| formula | unit cell, experimental |
|---|---|
| NaPrTe2 (R-3m, powder, alpha-NaFeO2 type, rhombohedral, 300 K) | a = 4.54 Å, c = 22.43 Å |
| YbAl2Ge2 (P-3m1, powder) | a = 4.18 Å, c = 7.07 Å |
| Na2MgSiO4 (Pc) | a = 5.26 Å |
| Re3WO12 (P4/nmm) | a = 5.31 Å, c = 3.76 Å |
| PbPS3 (P21/c) | a = 6.6 Å, b = 7.46 Å |
| Li2AgSn (F-43m) | a = 6.55 Å |
| ScAlAgPd (Fm-3m) | a = 6.44 Å |
| Tm2S3 (P21/m) | 22.5 Å³ per atom |
| As2Te3 (R-3m, powder, 300 K) | a = 4.05 Å, c = 29.49 Å |
| Sr2Cu(ClO)2 (I4/mmm) | a = 3.97 Å |
| Si (P-3m1) | a = 9.94 Å, c = 15.99 Å, 23.6 Å³ per atom |
| V3S4 (P63/m, 295 K) | a = 9.12 Å, c = 3.3 Å, 17.0 Å³ per atom |
| Cs2TeCl6 (Fm-3m) | a = 10.45 Å, 31.7 Å³ per atom |
| MgV2O4 (Fd-3m) | a = 8.43 Å |
| H8C5N3Cl (P21/m, 173 K) | 10.1 Å³ per atom |
| C (R-3m) | a = 2.46 Å, c = 53.5 Å, 11.7 Å³ per atom |